The band gap is 3.87 eV for Na2SrSiS4, 3.17 eV for Na2In2GeS6, 4.9 eV for Cs2NaInCl6, 2.01 eV for Na0.35K0.65AsSe2, 0.9 eV for NaV2O5 and 0 eV for Ba3NaN.